Take the band gap of Cu0.55Ag0.4InTe2 to be around 0.89 eV.

CsCu5Se3 is a semiconductor. Its band gap is 1.4 eV.

It takes approximately 1.94 eV to lift an electron across the band gap of Rb2Gd4Cu4S9.

For Cu2PbGeS4, $E_g$ = 1.55 eV.

CuAl0.5Ga0.5O2 exhibits a band gap of approximately 2.84 eV.

For Cu2MgSnS4, $E_g$ = 1.6 eV.